E_g(Li₂In₂GeS₆) = 3.45 eV.

Consider Rb₂InP₂S₇, which has a band gap of 3.23 eV.

For NbS₂, the band gap is zero.

ZnLu₂S₄ is characterized by a band gap of 3.7 eV.

Cr₂S₃ is characterized by a band gap of about 0.9 eV.

For NbS₃ (P21/m), E_g = 0.38 eV.

Cu1.85Zn0.66Cd0.44SnS4.1 is known to have a band gap of around 1.41 eV.

LaFS0.25Se0.75 exhibits a band gap of approximately 2.28 eV.

K₆Sb₁₂O₁₈(SbS₃)₂ has a band gap of 2.25 eV.

How wide is the band gap in GdScS₃? It's approximately 2.1 eV.